Measurements on Ba2Y2Mn4O11.08 (Cmmm, 298 K) yield a unit cell of a = 8.159 Å, b = 15.271 Å, c = 3.771 Å.